Some typical values of the band gap are 0 eV for UAsSe, 1.0 eV for IrSe2, 1.22 eV for Sn2SbSe2I3, 1.88 eV for Sr2InO3CuSe, 2.35 eV for LaFS0.51Se0.49, 1.77 eV for Cd4GeSe6, 1.35 eV for YbSe, 1.41 eV for SnS0.34Se1.66, 1.71 eV for SnS1.2Se0.8 and 0 eV for Pd3Bi2Se2.